[measured] Tb2Ni2In (Cmmm, powder, orthorhombic Mn2AlB2-type, 1.55 K): magnetic order = antiferromagnetic
[measured] EuCo1.8Ni0.2As2 (I4/mmm, ThCr2Si2-type tetragonal, 5 K): magnetic order = antiferromagnetic
[measured] PrFeAsO (Cmme, powder, orthorhombic low-temperature phase, 5 K): magnetic order = antiferromagnetic
[measured] KMnF3 (I4/mcm, in a G-type pattern, at 85 K, by neutron diffraction, on a powder): magnetic order = antiferromagnetic
[measured] GdRu2Zn20 (Fd-3m, cubic CeCr2Al20 type): magnetic order = ferromagnetic
[measured] Eu5In2Sb6 (Pbam, orthorhombic Ca5Ga2As6-type): magnetic order = antiferromagnetic
[measured] Na3Fe(PO4)2 (C2/c, powder, monoclinic): magnetic order = antiferromagnetic
[measured] CeMo2Si2C (P4/mmm, down to 1.8 K, by heat capacity, on a polycrystal): magnetic order = none
[measured] GdPdSb (P63mc, down to 4.2 K, by magnetic susceptibility and resistivity): magnetic order = antiferromagnetic
[measured] Nd2Hf2O7 (Fd-3m, powder, cubic pyrochlore, 0.1 K): magnetic order = antiferromagnetic
[measured] CeGeSc (I4/mmm, on a polycrystal, at low temperature): magnetic order = antiferromagnetic
[measured] C2NiTm (Amm2, of the Tm moments, by magnetic susceptibility, on a polycrystal, at low temperature, for Tm): magnetic order = antiferromagnetic
[measured] YbPtIn (P-62m, by magnetic susceptibility and magnetisation, at low temperature): magnetic order = antiferromagnetic
[measured] MnGe (P213, twisted into a helix with a pitch of 29 Å, at 10 K, by neutron diffraction, on a polycrystal): magnetic order = ferromagnetic
[measured] BaMn2As2 (I4/mmm, powder, tetragonal ThCr2Si2-type, 10 K): magnetic order = antiferromagnetic
[measured] Dy2O3 (Ia-3): magnetic order = antiferromagnetic